The band gap of cesium sodium bismuth chloride (Cs2NaBiCl6) is about 3.42 eV. How wide is the band gap in NaSnAs? It's 0.65 eV. The valence and conduction bands of NaCu5S3 are separated by 0.49 eV. NaInSnS4 possesses a band gap of 2.4 eV.